E_g(KLaGeS4) = 3.4 eV. Ge2Zr has no forbidden gap: it is a metal. The forbidden gap of UGe3 is 0 eV, as it is metallic. Ge(SeO3)2 has a forbidden gap of around 5.27 eV. The forbidden gap of Ti0.77Ge0.23O2 (3.03 eV) is narrower than that of MgGeO3 (5.68 eV). SrPtGe3 is a metallic conductor, and has no forbidden gap. With a forbidden gap of around 2.37 eV, PbGa2GeS6 is a semiconductor. With a forbidden gap of 1.98 eV, Ga2GeSnSe6 is a semiconductor. Ag4Ge is a metallic conductor, and has no forbidden gap.